CeSn₃
Band gap: 0 eV

Bi₁₂SnO₂₀
Band gap: 2.86 eV